Measured properties

FeSe2 (Pnnm): Zero-pressure bulk modulus K0 from a third-order Birch-Murnaghan fit (K0' fixed at 4.6) to the room-temperature volume under compression up to 46 GPa by measurement -> value 114.1 GPa
PbCrO4 (P21/c, monazite to high-pressure monazite-type (isomorphic)): monazite to first high-pressure phase, from band-gap collapse on compression by measurement -> value 3.5 GPa
SrSe (Fm-3m): Pressure at which compressed SrSe transforms from the rock-salt (B1) to the CsCl (B2) structure by measurement -> value 14 GPa
BeS (F-43m, powder, 295 K): Equilibrium pressure of the reversible first-order transition of BeS from zinc blende to the NiAs type at room temperature, taken midway between the onsets on loading and unloading (uncertainty 8 GPa); the NiAs type is the stable phase above it by measurement -> value 51 GPa
In2Se3 (C2/m, beta' (monoclinic, layered)): beta' to beta structural transition, from abrupt shift of Ag(4) Raman mode by measurement -> value 11.2 GPa
VSe2 (P-3m1, powder, 1T trigonal, 300 K): isostructural transition within P-3m1, from kink in c/a ratio by measurement -> value 6.7 GPa
BaClF (P4/nmm, powder): Linear modulus of the a axis under hydrostatic pressure (not uniaxial stress), -dP/dln(a) at zero pressure and room temperature; positive means that a shrinks under pressure by measurement -> value 132 GPa
BaO (Fm-3m): Pressure at which rocksalt (B1) BaO transforms to the hexagonal NiAs-type (B8) phase on compression, i.e. the upper limit of the rocksalt phase's range, by X-ray diffraction by measurement -> value 10 GPa
La2O3 (P-3m1, powder): Zero-pressure bulk modulus B0 = -V dP/dV of A-type La2O3, from the fall of cell volume with pressure (equation of state with V0 = 82.2 A^3 per formula unit and B0' = 6.0) by measurement -> value 113 GPa
CuSe (P63/mmc, powder): Pressure per unit fractional decrease of the cell volume, K0 = -V dP/dV at zero pressure, for CuSe compressed in a diamond anvil cell (pressure, not biaxial strain); third-order Birch-Murnaghan fit to room-temperature data up to 52 GPa, uncertainty 5.3 GPa; positive means the volume shrinks under pressure by measurement -> value 96.9 GPa
ZrS2 (P-3m1, powder): Pressure at which trigonal 1T-ZrS2 (P-3m1) transforms to its first high-pressure phase on hydrostatic compression in methanol-ethanol, seen by Raman scattering by measurement -> value 5.4 GPa
NiO (Fm-3m, 297 K): Pressure at which the gap of NiO closes in an insulator-to-metal transition at room temperature, seen as a drop in resistance of about three orders of magnitude (compressed without a pressure medium, so not strictly hydrostatic) by measurement -> value 240 GPa
ScB2 (P6/mmm): Bulk modulus of ScB2, B = -V dP/dV, from the shrinking of the unit-cell volume under pressure in X-ray diffraction (positive: the volume falls as pressure rises; uncertainty 2 GPa; no phase transformation seen up to about 20 GPa) by measurement -> value 196 GPa
Ga2O3 (R-3c, powder): approximate pressure at which corundum-type (R-3c) Ga2O3 with 1% Cr begins to turn into the Rh2O3(II)-type (Pbcn) phase on compression at room temperature in an alcohol medium (a kinetic onset, above the equilibrium pressure) by measurement -> value 65 GPa
YNi2B2C (I4/mmm, powder, 295 K): Resistance of the unit-cell volume to pressure, -V dP/dV (bulk modulus), from room-temperature pressure-volume data, with the tetragonal structure kept up to 6 GPa (positive means that the cell shrinks under pressure) by measurement -> value 200 GPa
Fe3P (I-4, polycrystal): Pressure at which the Fe moment drops (high-spin to low-spin transition, seen in the Fe K-beta' satellite intensity) in Fe3P with half of its P replaced by S; S raises it from about 18.3 GPa in pure Fe3P measured in the same work by measurement -> value 23 GPa
BN (P63mc, powder, 295 K): Resistance of wurtzite BN's volume to pressure: isothermal bulk modulus B0 = -V dp/dV at zero pressure, from the pressure-volume relation up to 66 GPa at room temperature, fitted together with dB0/dp = 4.9 by measurement -> value 375 GPa
CaMoO4 (I41/a, scheelite to fergusonite): scheelite (I4_1/a) to fergusonite (I2/a), on compression by measurement -> value 15 GPa
HgS (P3121, powder): Pressure at which cinnabar HgS transforms to the rocksalt structure on compression, with no volume jump by measurement -> value 21 GPa
Xe (P63/mmc): Lower bound on the pressure at which the band gap of solid Xe (hcp at this pressure) closes: the temperature dependence of resistance is still semiconducting here, and has turned metallic by 138 GPa by measurement -> value 121 GPa
PbSe (Fm-3m, rocksalt, 70 K): rocksalt to high-pressure structure at low temperature by measurement -> value 4.5 GPa
CaF2 (Fm-3m, powder, 298 K): Pressure at which fluorite (Fm-3m) CaF2 starts to transform to the cotunnite (Pnma) phase on compression at room temperature in a helium medium (the two phases coexist up to 12.5 GPa; the onset rises to 10.4 GPa with no pressure medium; reversible with hysteresis) by measurement -> value 7.5 GPa
Bi2Te3 (R-3m, powder, 295 K): Pressure at which the R-3m phase of Bi2Te3 reappears from the monoclinic high-pressure phases on decompression from 30 GPa in helium at room temperature (on compression R-3m goes to C2/m at 8 GPa) by measurement -> value 2 GPa
CeVO4 (I41/amd, powder, zircon, 300 K): zircon to monazite on compression by measurement -> value 5.6 GPa